| Compound | Gap (eV) |
|---|---|
| YZnAsO | 1.9 |
| GaAs0.25Sb0.75 | 0.68 |
| NiAs | 0 |
| Ca2CdAs2 | 1.0 |
| CoAs | 0 |
| PrOs4As12 | 0 |